Measurements on GeAs (C2/m, monoclinic layered, scanning tunnelling spectroscopy, 77 K) yield a band gap of 0.8 eV.
Measurements on Ca4Bi6O13 (Amm2, powder, diffuse reflectance) yield a band gap of 2.8 eV.